For TlErP₂Se₆, the band gap is approximately 2.13 eV.

Nd₂Se₃ has a band gap of around 1.6 eV.

For BaTiSe₃, $E_g$ = 0.2 eV.

For GeSe, the band gap is approximately 1.16 eV.

For Ga2.25As0.75Se2.25, $E_g$ = 1.7 eV.

The accepted value for the band gap of Cu2GeS0.6Se2.4 is about 1.07 eV.